When HfB2O5 (P21/c) is measured, the unit cell is a = 4.38 Å, b = 6.9 Å, c = 8.97 Å.
Researchers measured Ca2MnReO6 (P21/c, powder, monoclinic double perovskite, 10 K) and found that its unit cell is a = 5.42 Å, b = 5.64 Å, c = 7.72 Å.